| Crystal | Band gap (eV) |
|---|---|
| C20H6F12N2S2 | 2.91 |
| C30H38N2O2S2 | 2.52 |
| alane | 3.72 |
| H4Pb3C4Br4O4 | 3.71 |
| zinc hydroxyfluoride (Zn(OH)F) | 3.6 |
| Si6O3H6 | 2.6 |